Measured properties

Researchers measured Al1.995Fe0.005SiO5 (Pnma, 296 K) and found that its unit cell is b = 5.771 Å.
Researchers measured Co3Sn2S2 (R-3m, powder) and found that its unit cell is a = 5.366 Å, c = 13.173 Å.
Researchers measured AgBH8C6N4F4 (P-1, 293 K) and found that its unit cell is 11.35 Å³ per atom.
Researchers measured ZnTeH8N4 (P21, 293 K) and found that its unit cell is 10.78 Å³ per atom.
When InSbSe3 (Pnma) is measured, the unit cell is a = 9.43 Å.
When Ba0.87La0.13Fe2As2 (I4/mmm, film, 295 K) is measured, the unit cell is c = 12.872 Å.
When Ni11As8 (P41212) is measured, the unit cell is a = 6.872 Å, c = 21.821 Å, 13.56 Å³ per atom.
Researchers measured PbC2O3N8H6 (P21/c, 296 K) and found that its unit cell is 10.95 Å³ per atom.
Researchers measured Tb2SnS5 (Pbam, 293 K) and found that its unit cell is a = 7.717 Å, b = 11.246 Å, c = 3.806 Å, 20.64 Å³ per atom.
Researchers measured Na2CaMgP2O8 (P21/c) and found that its unit cell is 11.32 Å³ per atom.
When Sr2SmNbO6 (P21/c, powder) is measured, the unit cell is a = 5.847 Å, b = 5.932 Å.
When C9H8ClNO3 (P-1, 120 K) is measured, the unit cell is a = 6.796 Å, b = 7.386 Å, c = 10.817 Å.
When Cs3Bi2Cl9 (Pnma, 294.2 K) is measured, the unit cell is b = 7.623 Å.
When C11H12S (P-1, 300 K) is measured, the unit cell is 9.79 Å³ per atom.
Researchers measured HfTe4Cl6 (P-1) and found that its unit cell is 30.88 Å³ per atom.
When H4C6NClO2 (P21/c, 90 K) is measured, the unit cell is 10.98 Å³ per atom.